| Compound | $E_g$ (eV) |
|---|---|
| LaNi2P2 | 0 |
| Ga0.51In0.49P | 1.9 |